Na0.75Cu0.25In5S8
Band gap: 1.85 eV

Ba₂InSbSe₅
Band gap: 1.92 eV